Barium yttrium niobate (Ba₂YNbO₆) is characterized by a band gap of 3.8 eV. YCo₃B₂ is a metal (E_g = 0 eV). Yttrium monosilicide (YSi) has no band gap: it is a metal. What is the band gap of diyttrium tricarbide? It has none, as it is a metal. E_g(Cs₂NaYI₆) = 3.65 eV. Y₃Ir is a metal, with no band gap. La0.75Y0.25 is a metal (E_g = 0 eV). CoGeY is a metal (E_g = 0 eV). Rh₂Y₃ is a metal, with no band gap. For YCuOSe, the band gap is around 2.58 eV.